Band gap
- NiSbS: 0 eV
- Ni₃Se₄: 0 eV
- Ni: 0 eV
- BiNiO₃: 1.1 eV
- LaNiPO: 0 eV
- CeNi₅: 0 eV